NbB (Cmcm, polycrystal): Solubility limit of Ti in CrB-type NbB at 1400 °C: the greatest Ti content, in atomic percent, at which (Nb,Ti)B keeps the NbB structure in the Nb-Ti-B isothermal section by measurement -> value 30 at.%